composition & method & unit cell \\
\hline
BaLuFeCuO5 (P4mm, powder) & experiment & a = 3.857 Å, c = 7.646 Å \\
KAg2PS4 (I-42m) & experiment & a = 6.647 Å, c = 8.169 Å, 22.56 Å³ per atom \\
C8H6Cl3NO (Pc, 293 K) & experiment & 12.33 Å³ per atom \\
YCrB4 (Pbam, polycrystal) & experiment & a = 5.94 Å, b = 11.48 Å, c = 3.463 Å \\
Y4CdPt (F-43m, powder) & experiment & a = 13.674 Å \\
H2C3Br2N2 (P41212, 296 K) & experiment & a = 6.857 Å, c = 25.535 Å, 16.67 Å³ per atom \\
TlReO4 (I41/a, powder, 50 K) & experiment & a = 5.787 Å, c = 12.872 Å \\
Zr2Si (I4/mcm) & experiment & a = 6.612 Å, c = 5.294 Å, 19.29 Å³ per atom \\